Laboratory data

Experiment gives GeS (Pnma, photoreflectance, 20 K) a smallest direct gap of 1.7 eV.
Experiment gives WSe2 (P63/mmc, reflectance of the A exciton (bound by about 60 meV), 0 K) a smallest direct gap of 1.7 eV.
Experiment gives LuN (Fm-3m, film, optical spectroscopy) a smallest direct gap of 1.7 eV.
Experiment gives BaSi2 (Pnma, film, 500 nm, direct absorption edge from photocurrent spectrum, 295 K) a smallest direct gap of 1.4 eV.
Experiments find that BiI3 (R-3, spectroscopic ellipsometry) has a smallest direct gap of 2.0 eV.
Experiment gives SnSe (Pnma, orthorhombic layered, spectroscopic ellipsometry, 300 K) a smallest direct gap of 1.1 eV.
Experiment gives BN (P63/mmc, film, hexagonal (layered), photocurrent excitation spectroscopy, 300 K) a smallest direct gap of 6.4 eV.
Experiment gives InS (Pnnm, optical measurements, 300 K) a smallest direct gap of 2.4 eV.